How wide is the band gap in Cs2SnCl5.11Br0.89? It's approximately 4.42 eV. Going from Rb₂TeCl₆ to NaCl, the band gap rises from 2.38 eV to 8.7 eV. The conduction band of RbPb₂Cl₅ lies around 4.83 eV above its valence band. Cs2SnCl2.68Br3.32's band gap is approximately 3.55 eV. CoCl₂ has a 3.35 eV band gap. Consider CsSnBr0.99Cl2.01, which has a band gap of about 2.42 eV. CuAlBrCl₃ is characterized by a band gap of about 4.39 eV. How wide is the band gap in CuAlBr₂Cl₂? It's approximately 4.39 eV. KClO₃ is an insulator whose band gap is around 8.0 eV.